Reported measurements

Fe3C (Pnma, 260 K) was studied experimentally, and its unit cell equals a = 5.08 Å, b = 6.75 Å, c = 4.52 Å, 9.7 Å³ per atom.
C4H9N7 (P21/m, 273 K) was studied experimentally, and its unit cell equals 9.4 Å³ per atom.
As measured, CeGa2 (P6/mmm, powder) is found to have a unit cell of a = 4.3 Å, c = 4.33 Å.
As measured, K4EuP2S8 (Ibam, 168 K) is found to have a unit cell of a = 8.81 Å, b = 18.29 Å, c = 9.74 Å, 26.2 Å³ per atom.
As measured, Sm0.45Ca0.55MnO3 (Pnma, ceramic, orthorhombic perovskite, Pnma setting, 300 K) is found to have a unit cell of b = 7.55 Å.
As measured, KAgC2S2N2 (Pbca, 213 K) is found to have a unit cell of a = 6.69 Å, b = 17.94 Å, c = 10.78 Å, 20.2 Å³ per atom.
As measured, C14H10F2N3 (P21/m, 100 K) is found to have a unit cell of 10.2 Å³ per atom.
As measured, CeCuSn (P63mc, polycrystal) is found to have a unit cell of a = 4.58 Å, c = 7.87 Å.
As measured, TeO2 (P41212) is found to have a unit cell of a = 4.81 Å, c = 7.61 Å, 14.7 Å³ per atom.
Rb1.66Fe1.66Ti6.34O16 (I4/m, 301 K) was studied experimentally, and its unit cell equals a = 10.18 Å, c = 2.97 Å.
C5H7ONI2 (P21/c, 120 K) was studied experimentally, and its unit cell equals 14.6 Å³ per atom.
PrNiBi (F-43m, polycrystal) was studied experimentally, and its unit cell equals a = 6.51 Å.
Nb3.04Ge0.96 (Pm-3n) was studied experimentally, and its unit cell equals a = 5.14 Å.
Bi2Te2.7Se0.3I0.006 (R-3m) was studied experimentally, and its unit cell equals a = 4.36 Å, c = 30.36 Å.
As measured, Gd0.78Yb0.1Er0.02Sc0.1VO4 (I41/amd, nanostructure) is found to have a unit cell of a = 7.17 Å, c = 6.33 Å.
Sr2Mn(OH)6 (P21/c, 298 K) was studied experimentally, and its unit cell equals b = 6.13 Å.